CdTl2Se4 is known to have a bandgap of approximately 0.84 eV. AgTlTe2 ($E_g$ = 0.6 eV) is a semiconductor. Tl3AsS4 ($E_g$ = 1.8 eV) is a semiconductor. Dithallium pentasulfide (Tl2S5) is a semiconductor. Its bandgap is 1.5 eV. TlErP2Se6 is a semiconductor. Its bandgap is around 2.13 eV. Tl4SiS4 possesses a bandgap of approximately 2.2 eV. Consider Tl3NbS4, which has a bandgap of 2.58 eV. The bandgap in thallic oxide (Tl2O3) amounts to approximately 1.4 eV. How wide is the bandgap in Tl2Hg3Se4? It's approximately 1.57 eV. The bandgap of Tl2SnTe5 is 0.25 eV.